| Crystal | Eg (eV) |
|---|---|
| zinc diarsenide | 0.92 |
| V2Zn3O8 | 2.96 |
| Cu2.09Zn1.06Ge0.95Se4 | 1.31 |
| Mg0.27Zn0.73O | 3.92 |